Experimental results

| compound | quadrupole splitting [mm/s], experimental |
|---|---|
| AuCl (I41/amd, by Mössbauer spectroscopy, for Au) | 4.56 |
| LaFe4Sb12 (Im-3, at 295 K, by Mössbauer spectroscopy, for Fe) | 0.382 |
| KAuSe (Cmcm, at 4.2 K, by Mössbauer spectroscopy, for Au) | 6.21 |
| TiFeO3 (R-3, at room temperature, by Mössbauer spectroscopy, on a powder, for Fe) | 0.637 |
| FeCuO2 (R-3m, at room temperature, by Mössbauer spectroscopy, on a polycrystal, for Fe) | 0.62 |
| FeSb2 (Pnnm, at 4.2 K, by Mössbauer spectroscopy, on single crystals, for Fe) | 1.573 |
| Fe3PO4O3 (R3m, at 300 K, by ⁵⁷Fe Mössbauer spectroscopy, on a powder, for Fe) | 1.1 |
| AuI (P42/ncm, by Mössbauer spectroscopy, for Au) | 3.94 |
| Li3AuO3 (P42/mnm, at 4.2 K, by Mössbauer spectroscopy, for Au) | 2.27 |